What is the forbidden gap of PrAg₂In? It has none, as it is a metal.

The conduction band of Ga0.917In0.083As0.079Sb0.921 lies 0.62 eV above its valence band.

CuInS0.8Se1.2 is a semiconductor with a forbidden gap of 1.09 eV.

For CsInSnS₄, the forbidden gap is about 2.92 eV.

What is the forbidden gap of Na₂In₂SiS₆? It is 3.27 eV.

Take the forbidden gap of AgInS₂ (chalcopyrite) to be 1.9 eV.

The valence and conduction bands of CuGa0.95In0.05Se2 are separated by approximately 1.65 eV.

Hg₃In₂Te₆ is a semiconductor whose forbidden gap is 0.72 eV.

CuIn₅S₈ exhibits a forbidden gap of about 1.3 eV.

The valence and conduction bands of Na₃In₂P₃ are separated by 1.27 eV.